Some typical values of the band gap are 1.16 eV for Ge₃₈Sb₈I₈, 1.88 eV for Ca₅Sb₂(NH)₂, 1.7 eV for antimony selenide iodide and 2.3 eV for antimony triiodide.